Band gap
- Os2Y: 0 eV
- yttrium aluminium garnet (Y3Al5O12): 6.5 eV
- Al2Y: 0 eV
- Tl3Y: 0 eV
- yttrium dicarbide: 0 eV
- Y3Co: 0 eV